Reported measurements

## InAgTe2 (I-42d, powder): Approximate hydrostatic pressure, on compression, at which chalcopyrite AgInTe2 begins to transform to its high-pressure phase, marked by a sharp rise of the 115In quadrupole frequency (still chalcopyrite at 2.5 GPa)
Experimental results
value: 3 GPa

## HgTe (F-43m, zincblende to cinnabar): zincblende -> cinnabar transition
Experimental results
value: 1.5 GPa

## BaFeO3 (Pm-3m, powder): Zero-pressure bulk modulus K0 of cubic BaFeO3, from its compression up to 50 GPa
Experimental results
value: 120 GPa

## Si (Fd-3m, diamond cubic, 300 K): third-order combination E3 = C144+2C166, earlier experiment (ref. 31)
Experimental results
value: -687 GPa